Reported measurements

composition, source, standard entropy [J/(mol K)]
"CdSb (Pbca, powder, 298 K)", experimental, 88.42
"MgTi2O5 (Cmcm, powder, 298 K)", experimental, 127
"Pu0.993Am0.007O2 (Fm-3m, 298.15 K)", experimental, 65.79
"CuSO4 (Pnma, 298.15 K)", experimental, 109.5
"Cu2S (P21/c, 298.15 K)", experimental, 116.2
"Pb (Fm-3m, 298.15 K)", experimental, 64.8
"LiH (Fm-3m, 298.15 K)", experimental, 20
"As2O3 (P21/c, 298.15 K)", experimental, 113.3
"MgAl2O4 (Fd-3m, 298.15 K)", experimental, 80.92
"FeAg2SnS4 (I-42m, 298 K)", experimental, 319
"CoCl2 (R-3m, 298.15 K)", experimental, 109
"Sb2Te3 (R-3m, 298 K)", experimental, 248
"ErCl3 (C2/m, 298.15 K)", experimental, 175.1
"CrCl2 (Pnnm, 298.15 K)", experimental, 115.3
"Ag2SO3 (P21/c, 298 K)", experimental, 158.2
"C2H5NO2 (P31, 298.15 K)", experimental, 103.4
"C2H5NO2 (P21, 298.15 K)", experimental, 104.3